The band gap is 3.59 eV for CdMoTeO6, 0.08 eV for Cd2Os2O7, 5.35 eV for RbCdCO3F, 2.2 eV for AgCdAsS3, 2.24 eV for Mn0.5Cd0.5S and 4.77 eV for K2Cd(SeO3)2.